The accepted value for the bandgap of Li₆PS₅Cl is 3.88 eV.

Consider Li₂WO₄, which has a bandgap of around 4.1 eV.

For LiVCuO₄, the bandgap is about 2.15 eV.

Cs₂LiYBr₆ has a 5.7 eV bandgap.

Li₃PO₄ (Eg = 8.0 eV) is an insulator.

K0.8Ti1.73Li0.27O4 exhibits a bandgap of 3.79 eV.